What is the band gap of BaBrI? It is about 5.58 eV. For zinc diiodide (ZnI2), the band gap is 4.75 eV. Going from bismuth thioiodide to Cs3Bi2I6Cl3, the band gap rises from 1.63 eV to 2.07 eV.